According to lab measurements, Ho3Ru2In4 (P-6, powder) has a unit cell of a = 8 Å, c = 3.62 Å.
According to lab measurements, C23H34NS (P-1, 293 K) has a unit cell of 9.0 Å³ per atom.
In the laboratory, CrH15C6Br3N3 (Pnma, 293 K) shows a unit cell of a = 15.48 Å, b = 12.16 Å, c = 7.03 Å, 11.8 Å³ per atom.
In the laboratory, SrH4Cl2O2 (C2/c, 300 K) shows a unit cell of 13.4 Å³ per atom.
According to lab measurements, H9C3SBr (P21/m, 293 K) has a unit cell of 11.2 Å³ per atom.
According to lab measurements, RbInMo2O8 (P-3m1) has a unit cell of a = 5.82 Å, c = 7.62 Å, 18.6 Å³ per atom.
In the laboratory, C8H20Cl2N14 (P-1, 110 K) shows a unit cell of a = 8.85 Å, b = 8.87 Å, c = 11.53 Å.
According to lab measurements, La1.04Y0.96Ni6.47Mn0.33Al0.20 (P63/mmc, hexagonal Ce2Ni7-type) has a unit cell of a = 5.04 Å, c = 24.46 Å.
According to lab measurements, (C4H9NH3)2PbI4 (Pbca, orthorhombic layered perovskite, Pcab setting) has a unit cell of a = 8.74 Å, b = 8.88 Å, c = 27.77 Å.
In the laboratory, Al2Mo3C (P4132, polycrystal) shows a unit cell of a = 6.86 Å.
In the laboratory, C10H12N2O4 (P-1, 294 K) shows a unit cell of a = 4.95 Å, b = 6.42 Å, c = 8.42 Å.
According to lab measurements, Zn3P4H24C6N2O12 (C2/c, 273 K) has a unit cell of 10.2 Å³ per atom.